Reported measurements

By experiment, one obtains for ZrIr2 (Fd-3m) a unit cell of a = 7.359 Å, 16.61 Å³ per atom. By experiment, one obtains for Al23V4 (P63/mmc) a unit cell of a = 7.693 Å, c = 17.04 Å. Measurements on Cu4O3 (I41/amd) yield a unit cell of a = 5.837 Å, c = 9.932 Å. By experiment, one obtains for Nb0.832B2 (P6/mmm, 295 K) a unit cell of a = 3.104 Å, c = 3.32 Å. By experiment, one obtains for C10H6BBr (P21/c, 123 K) a unit cell of 11.03 Å³ per atom. By experiment, one obtains for Cs3Sb (Fm-3m, powder) a unit cell of a = 9.128 Å. By experiment, one obtains for Ce3Ni4Si2 (C2/c, monoclinic, own structure type, C2/c setting, 300 K) a unit cell of a = 15.471 Å, b = 5.868 Å, c = 7.433 Å. By experiment, one obtains for AlH3 (R-3c, powder) a unit cell of a = 4.449 Å, c = 11.804 Å. By experiment, one obtains for LuPd3 (Pm-3m) a unit cell of a = 4.036 Å, 16.43 Å³ per atom. By experiment, one obtains for KHI2F12 (I4/mcm, 113 K) a unit cell of a = 9.706 Å, c = 10.548 Å. By experiment, one obtains for ErBi2ClO4 (P4/mmm) a unit cell of a = 3.841 Å, c = 8.877 Å, 16.37 Å³ per atom. Measurements on CoAs2 (P21/c, powder) yield a unit cell of a = 5.911 Å, b = 5.868 Å, c = 5.959 Å. By experiment, one obtains for ErH8C4NO8 (P21, 290 K) a unit cell of 9.72 Å³ per atom. By experiment, one obtains for CsNbWO6 (Fd-3m) a unit cell of a = 10.384 Å. Measurements on LaZnPb (P63/mmc, powder) yield a unit cell of a = 4.664 Å, c = 16.992 Å. By experiment, one obtains for NiWO4 (P2/c, powder) a unit cell of a = 4.599 Å, b = 5.661 Å, c = 4.907 Å.